BaBiSe₃
Band gap: 0.9 eV

BaBiClO₂
Band gap: 3.71 eV

CuBi₂O₄
Band gap: 1.75 eV

KPbBiSe₃
Band gap: 0.58 eV

Bi₄Rh
Band gap: 0 eV

SiBiTe₃
Band gap: 0.25 eV

Bi₁₂TiO₂₀
Band gap: 3.1 eV

BiRh
Band gap: 0 eV

EuCuBi
Band gap: 0 eV

C₁₈H₄₂Bi₂I₉N₃
Band gap: 2.02 eV